Ca₂ZnN₂ has a 1.6 eV energy gap.

Another example is Cu₃N, with an energy gap of 1.75 eV.

It takes 0.7 eV to lift an electron across the energy gap of InN.

With an energy gap of 6.4 eV, LiSi₂N₃ is an insulator.

The energy gap of Ca₃N₂ is around 1.55 eV.

The energy gap is 3.28 eV in Zn₂NBr, against 3.02 eV in ZnGa₂GeN₄.

The conduction band of SrCaTa₂(NO₂)₂ lies 2.35 eV above its valence band.

Li₃CaMnN₃'s energy gap is 1.19 eV.

MnCN₂ is a wide-gap material. Its energy gap is 3.4 eV.